Values from experiment

## CdAl2S4 (I-4): Linear pressure coefficient dω/dP at zero pressure (quadratic fit) of the B Raman mode at 297 cm-1; positive means it stiffens under hydrostatic compression
Experimental results
value: 5.86 cm-1/GPa

## Sb2Te3 (R-3m): Pressure coefficient dω/dP of the lower A1g Raman mode at 4.0 GPa hydrostatic pressure (85.0 cm-1 there), linear fit in the rhombohedral phase above the 3.5 GPa slope change, room temperature; positive means the mode stiffens
Experimental results
value: 3.1 cm-1/GPa